Sodium antimonate (NaSbO₃) is a wide-gap material whose band gap is approximately 3.6 eV.

With a band gap of 3.6 eV, Na₂Nb₄O₁₁ is a wide-gap material.

Sodium tetratungstate (E_g = 3.1 eV) is a wide-gap material.

With a band gap of 3.0 eV, BaZr0.84Fe0.16O3 is a semiconductor.

Going from Ti0.995Cu0.005O2 to CsBe₂BO₃F₂, the band gap rises from 3.17 eV to 8.23 eV.